Some typical values of the band gap are 2.52 eV for Cs3Bi1.6Sb0.4Br9, 3.1 eV for BIT, 0 eV for yttrium bismuthide (YBi), 2.54 eV for Bi12O15Cl6, 0.24 eV for Mg3Sb1.1Bi0.9, 1.81 eV for TlBiP2S6, 2.0 eV for CuSe3Br, 3.91 eV for CsPb2Cl1.77Br3.23, 2.19 eV for Cs2BiAgBr6 and 1.43 eV for Cs2SnI3Br3.